Ti0.625Mo0.375 has no forbidden gap: it is a metal.

Mo8Ga41 has a forbidden gap of 0 eV. It is a metal.

The forbidden gap of Mo6S3Br6 is 1.64 eV.

Molybdenum(IV) telluride (MoTe2) exhibits a forbidden gap of around 1.0 eV.